Laboratory data

| compound | value [eV per unit x], measured |
|---|---|
| HgTe (F-43m): Initial rise of the Γ6–Γ8 gap of Hg1-xCdxTe with Cd fraction x (positive = gap increases): linear coefficient at T = 0 of an empirical fit to absorption data, Eg = -0.295 + 1.87x - 0.28x^2 + 0.35x^4 eV, valid for x = 0 to 0.37 and x = 1; negative Eg means inverted bands | 1.87 |
| InAs (F-43m, 77 K): Initial rise of the band gap of InAs(1-x)P(x) with P fraction x at 77 K: linear coefficient B (dEg/dx at x = 0) of the fit Eg = A + Bx + Cx^2 (A = 0.421 eV, bowing C = 0.281 eV) to photoluminescence gaps for 0 < x < 0.735; positive means the gap widens as P replaces As | 0.714 |